The forbidden gap is 0 eV for CuSSe and 1.82 eV for Ba2As1.25Sb0.75S5.